Laboratory data

formula, source, value [% Bi substitution]
Cs3Sb2Cl9 (P321): Amount of Bi substitution for Sb in Cs3Sb2Cl9 beyond which a structural transition from the trigonal to the orthorhombic phase is observed, measured, 5